Take the band gap of Cs1.96K0.04AgBiBr6 to be around 1.75 eV. What is the band gap of Bi2Te1.6S1.4? It is 0.2 eV.